The gap in triniobium octabromide amounts to 0.37 eV. The gap of pentaniobium trisilicide is 0 eV, as it is metallic. For europium orthoniobate, the gap is about 4.73 eV. Consider Pb3Nb4O13, which has a gap of 2.95 eV. Sr2CrNbO6 is a semiconductor with a gap of 2.36 eV. Bi2InNbO7 is a semiconductor. Its gap is approximately 2.7 eV. Nb2Be17 is a metal, with no gap. Nb3Sb is a metallic conductor, and has no gap. Niobium triselenide (NbSe3) is a metallic conductor, and has no gap. Take the gap of Na2Nb4O11 to be 3.6 eV.